YbFe₄P₁₂ is a metal, with no band gap.

The valence and conduction bands of YbS are separated by 1.0 eV.

What is the band gap of YbFe₄Sb₁₂? It has none, as it is a metal.

For Y₅Si₃, the band gap is zero.

Y₂C is metallic, so its band gap is 0 eV.

The band gap of YCo₂ is 0 eV, as it is metallic.